Measured properties

[experimental] SnCSNCl (P-1, 100 K): unit cell = a = 4.59 Å, b = 5.7 Å, c = 8.41 Å